Band-gap energy
- LuNi4P2: 0 eV
- PdPAs: 0.45 eV